Reported measurements

composition, source, value [1e-6 (dimensionless)]
"AlFeCo2 (Fm-3m, film, 20 nm, 295 K): Saturation magnetostriction coefficient λ of a randomly oriented polycrystalline Co2FeAl film, from the slope of the FMR field against uniaxial in-plane bending stress σ up to ±1.15 GPa (not biaxial strain of a (110) crystal). The induced uniaxial anisotropy energy is (3/2)λσ; positive means the direction under tension becomes the easy axis", measured, 13.8